It takes around 2.32 eV to lift an electron across the band gap of Zn0.88Mn0.12Te.

ZnSe0.5Te0.5 (E_g = 2.3 eV) is a semiconductor.

How wide is the band gap in tetraindium tritelluride (In4Te3)? It's 0.48 eV.

For Cd0.9766Zn0.0234Te, E_g = 1.51 eV.

Copper gallium telluride (CuGaTe2) has a 1.23 eV band gap.

Consider thallium indium ditelluride (TlInTe2), which has a band gap of 0.86 eV.

The conduction band of Mg3Pb3TeP2O14 lies around 4.96 eV above its valence band.

Silver aluminum ditelluride (AgAlTe2) is a semiconductor whose band gap is 2.27 eV.

CuBaSiTe3 is a semiconductor whose band gap is about 1.65 eV.

How wide is the band gap in Cd(InTe2)2? It's 1.15 eV.